In the laboratory, Mg3WN4 (Pmn21, powder, 295 K) shows a unit cell of a = 6.751 Å, b = 5.854 Å, c = 5.232 Å.

In the laboratory, Gd(MnGe)2 (I4/mmm, polycrystal, 295 K) shows a unit cell of a = 4.026 Å, c = 10.881 Å.

According to lab measurements, Th2Fe7 (P63/mmc) has a unit cell of a = 5.193 Å, c = 24.785 Å, 16.08 Å³ per atom.

In the laboratory, Zn2TeBr2O3 (Pccn, 293 K) shows a unit cell of a = 10.545 Å, b = 16.093 Å, c = 7.724 Å, 20.48 Å³ per atom.

In the laboratory, TlTe (I4/mcm) shows a unit cell of a = 12.953 Å, c = 6.173 Å, 32.37 Å³ per atom.

According to lab measurements, VPt (Pmma) has a unit cell of a = 4.42 Å.

In the laboratory, As (P-3m1, film, 1 layer) shows a unit cell of a = 3.61 Å.

In the laboratory, H2C2N (Pna21, 228 K) shows a unit cell of a = 11.665 Å, b = 9.484 Å, c = 3.778 Å, 10.45 Å³ per atom.

According to lab measurements, Ti0.985Ga0.015O2 (I41/amd, film) has a unit cell of a = 3.785 Å, c = 9.51 Å.

According to lab measurements, ReH8I6N2 (P4/mnc) has a unit cell of a = 7.744 Å, c = 11.64 Å, 20.53 Å³ per atom.

In the laboratory, Na2Zn2Se3 (C2/c, powder) shows a unit cell of a = 15.31 Å, b = 13.67 Å, c = 6.987 Å.

In the laboratory, CeZn0.8Sb2 (P4/nmm) shows a unit cell of a = 4.364 Å, c = 10.416 Å.

According to lab measurements, WCl4O (I4) has a unit cell of a = 8.48 Å, c = 3.995 Å, 23.94 Å³ per atom.

According to lab measurements, Cu3Sb0.98Al0.02Se4 (I-42m, 98% dense) has a unit cell of a = 5.653 Å, c = 11.25 Å.

According to lab measurements, DyNiIn0.8Sn0.2 (P-62m) has a unit cell of a = 7.444 Å, c = 3.766 Å.

In the laboratory, C5H5ON3 (P21/c, 122 K) shows a unit cell of 9.69 Å³ per atom.